Laboratory data

formula, source, unit cell
K2Zr3OF12 (R-3m), experimental, "a = 7.69 Å, c = 28.87 Å, 13.7 Å³ per atom"
"Mg2.862Na0.198Al1.79Si3.15O12 (Ia-3d, cubic garnet)", experimental, a = 11.46 Å